Bandgap
- bismuth nickelate: 1.1 eV
- Bi2Pd(SeO3)4: 2.06 eV
- ZnBi2O6: 1.8 eV
- Cs3Sb1.86Bi0.14Cl9: 2.88 eV
- Bi3SbO7: 2.71 eV
- Ti3Bi: 0 eV